| Compound | Forbidden gap (eV) |
|---|---|
| SrB4O7 | 10.33 |
| SrNdCuS3 | 1.94 |
| Sr2InO3CuSe | 1.88 |
| Sr2Mg(BO3)2 | 7.21 |